Band gap
- BaS: 3.8 eV
- CsDyZnS₃: 3.84 eV
- HgSO₄: 4.13 eV
- ZnLu₂S₄: 3.7 eV
- Na₃PS₄: 4.05 eV
- Tl₃NbS₄: 2.58 eV